Measurements on TmVO4 (I41/amd) yield a unit cell of a = 7 Å, c = 6.2 Å, 12.66 Å³ per atom.
Measurements on BiCuSO (P4/nmm, powder, tetragonal ZrCuSiAs type, 300 K) yield a unit cell of a = 3.868 Å, c = 8.559 Å.
By experiment, one obtains for Na3PSe4 (I-43m, powder) a unit cell of a = 7.309 Å.
By experiment, one obtains for AuS3O9F3 (P21/c) a unit cell of 15.06 Å³ per atom.
By experiment, one obtains for K2In2Sb3 (P21/c) a unit cell of 34.58 Å³ per atom.
Measurements on NaCaNi2F7 (Fd-3m, cubic pyrochlore, Na/Ca disordered on A site) yield a unit cell of a = 10.28 Å.
Measurements on FeHgSb2H18C6S5N4 (P-1, 296 K) yield a unit cell of 11.86 Å³ per atom.
By experiment, one obtains for PrAl2Zn2 (I4/mmm) a unit cell of a = 4.226 Å, c = 10.995 Å, 19.64 Å³ per atom.
Measurements on KMgF3 (Pm-3m, powder, 293 K) yield a unit cell of a = 3.99 Å.
By experiment, one obtains for Ni (Fm-3m) a unit cell of a = 3.529 Å.
Measurements on Mo3Sb7 (Im-3m, powder, cubic Ir3Ge7-type, 300 K) yield a unit cell of a = 9.569 Å.
By experiment, one obtains for AlPO4 (P3221) a unit cell of a = 4.941 Å, c = 10.94 Å.
By experiment, one obtains for Nd0.4Sm0.4Eu0.4Gd0.4Dy0.4Zr2O7 (Fd-3m, pyrochlore) a unit cell of a = 10.57 Å.
Measurements on LaCo0.5Rh0.5O2.25 (I4/mcm, powder, anion-deficient tetragonal perovskite, Co/Rh disordered, 300 K) yield a unit cell of a = 5.649 Å, c = 7.337 Å.
By experiment, one obtains for Na2Nb4O11 (C2/c) a unit cell of 12.01 Å³ per atom.
Measurements on Bi1.6Sb0.4Te3 (R-3m) yield a unit cell of a = 4.359 Å, c = 30.506 Å.